Reported measurements

Mo0.15Nb0.20Re0.15Ta0.30W0.20 (Im-3m, body-centred cubic solid solution) by measurement -> unit cell a = 3.21 Å